Measured properties

KCl (Fm-3m, from compiled spectroscopic data) | lab-measured | Eu2+ absorption energy 3.1 eV